Another example is BiTeBr, with a bandgap of 0.62 eV.

The conduction band of Bi12SnO20 lies 2.86 eV above its valence band.

BiGdO3 has a bandgap of about 2.25 eV.

With a bandgap of 2.61 eV, Na3BiO4 is a semiconductor.